What is the band gap of Na₄MgGe₂Se₆? It is 2.53 eV. The band gap in Ca₂BN₂Cl amounts to about 3.99 eV. SmHfO₂N possesses a band gap of around 2.85 eV. The band gap of SrSiN₂ is around 4.2 eV. NH₄Zn₂BO₃Cl₂ is an insulator. Its band gap is 6.53 eV. The band gap in RbTaN₂ amounts to 2.5 eV. With a band gap of 3.8 eV, Mn0.47Zn0.53SiN2 is a wide-gap material. For Ti₄AlN₃, the band gap is zero. Cd₂NF is known to have a band gap of approximately 2.48 eV. The accepted value for the band gap of SrSi₂O₂N₂ is 5.88 eV.